Ca3AlSb3 is known to have a band gap of 0.65 eV. Ca3Co4Sn13 has no band gap: it is a metal. CaLiAu is a metal (E_g = 0 eV). CaFe2O4 is a semiconductor. Its band gap is 1.9 eV. AgCNO is a wide-gap material. Its band gap is 4.0 eV. YNiBC has a band gap of 0 eV. It is a metal. Nb2GeC is a metal, with no band gap. RbC8 has a band gap of 0 eV. It is a metal. The conduction band of B4.3C lies around 2.09 eV above its valence band. The conduction band of C (diamond) lies around 5.47 eV above its valence band.